Measured properties

H6C2N4O (P21/c) was studied experimentally, and its unit cell equals 9.2 Å³ per atom.

As measured, TmInCu2 (Fm-3m) is found to have a unit cell of a = 6.51 Å, 17.3 Å³ per atom.

CsSbF6 (R-3) was studied experimentally, and its unit cell equals a = 7.9 Å, c = 8.26 Å, 18.6 Å³ per atom.

As measured, TiCl3 (R-3) is found to have a unit cell of a = 6.15 Å, c = 17.6 Å, 24.0 Å³ per atom.

FeS (P4/nmm) was studied experimentally, and its unit cell equals c = 5.04 Å.

As measured, CeCo2As2 (I4/mmm, powder, 295 K) is found to have a unit cell of a = 4.03 Å, c = 10.22 Å.

Bi2MoO6 (Pca21, powder, 298 K) was studied experimentally, and its unit cell equals a = 5.49 Å, b = 16.22 Å, c = 5.51 Å.

As measured, Re2P (Pnma) is found to have a unit cell of a = 5.54 Å, b = 2.94 Å, c = 10.04 Å, 13.6 Å³ per atom.

As measured, Na3Cd2IrO6 (C2/m) is found to have a unit cell of 12.3 Å³ per atom.

As measured, PrCuSe2 (P21/c, powder) is found to have a unit cell of a = 6.75 Å.

As measured, H3C6Se2S2N3Cl (P212121, 295 K) is found to have a unit cell of a = 4.19 Å, b = 15.14 Å, c = 16.15 Å, 15.1 Å³ per atom.

As measured, C14H6F3N2OS2 (C2/c, 93 K) is found to have a unit cell of 11.7 Å³ per atom.

As measured, Ba5Ta2Nb2O15 (P-3m1) is found to have a unit cell of a = 5.79 Å, c = 11.79 Å.

NaSbF6 (Fm-3m) was studied experimentally, and its unit cell equals a = 8.18 Å, 17.1 Å³ per atom.

As measured, DyMn6Ge6 (P6/mmm) is found to have a unit cell of a = 5.23 Å, c = 8.16 Å, 14.9 Å³ per atom.

CdH10C4S2N6O (P2/c, 294 K) was studied experimentally, and its unit cell equals 11.9 Å³ per atom.

MgSO4(H2O) (C2/c, monoclinic kieserite type (alpha), C2/c setting, 293 K) was studied experimentally, and its unit cell equals a = 6.91 Å, b = 7.63 Å, c = 7.64 Å.

Cu2SnS3 (F-43m) was studied experimentally, and its unit cell equals a = 5.44 Å.

CdBr2 (P63mc, 4-layer polytype) was studied experimentally, and its unit cell equals a = 3.98 Å, c = 12.56 Å.

As measured, Mn3Sb (Pm-3m) is found to have a unit cell of a = 4 Å.

As measured, CsPbI3 (Pnma, 295 K) is found to have a unit cell of a = 8.86 Å, b = 12.48 Å, c = 8.58 Å, 47.5 Å³ per atom.

K2Ag4S3 (C2/m) was studied experimentally, and its unit cell equals 22.8 Å³ per atom.

Cu2C3N14H10 (P-1, 293 K) was studied experimentally, and its unit cell equals 10.6 Å³ per atom.

CsMnF4 (P4/n, 293 K) was studied experimentally, and its unit cell equals a = 7.94 Å, c = 6.64 Å, 17.5 Å³ per atom.